| Material | Eg (eV) |
|---|---|
| GeS0.39Se0.61 | 1.33 |
| ZnEuGeS4 | 2.26 |
| La3Pd4Ge4 | 0 |
| SrGe3 | 0 |
| CZGeSe | 1.63 |
| Si0.046Ge0.945Sn0.009 | 0.7 |